Reported measurements

compound	magnetic order (measured)
LiFeP2O7 (P21, slightly canted, at 5 K, by magnetisation measurements, on a single crystal)	antiferromagnetic
RbMnP (P4/nmm, in a pattern that doubles the cell along c, by neutron diffraction)	antiferromagnetic
LaCo2P2 (I4/mmm, powder, tetragonal ThCr2Si2-type)	ferromagnetic
ErSb (Fm-3m, in a type-II pattern, at 2.97 K, by neutron diffraction, on a single crystal)	antiferromagnetic
MnGa4 (Im-3m, with antiparallel moments at the cell's corners and centre, at 1.5 K, by neutron powder diffraction)	antiferromagnetic
AlVCo2 (Fm-3m, at 80 K, from magnetisation curves, on an annealed ingot)	ferromagnetic
CeNiGe2 (Cmcm, orthorhombic CeNiSi2-type)	antiferromagnetic
TaAlCo2 (Fm-3m)	ferromagnetic
Cu2OSO4 (C2/m, powder, monoclinic dolerophanite, 1.5 K)	ferrimagnetic
Ce2IrIn8 (P4/mmm, down to 0.05 K, on a single crystal)	none
CeCuSn (P63/mmc, at 5 K, by magnetisation and specific heat, on a polycrystal)	antiferromagnetic
HoMgSn (I4/mmm, in an incommensurate modulated pattern, by neutron diffraction, on a powder)	antiferromagnetic
Ge2MgSm2 (P4/mbm, at low temperature)	antiferromagnetic
PuPt2In7 (I4/mmm, down to 2 K, on single crystals)	none
DyAgGe (P-62m, k = (1/3, 1/3, 0), by neutron diffraction, on a polycrystal, at low temperature)	antiferromagnetic
CaNiSi2O6 (C2/c)	antiferromagnetic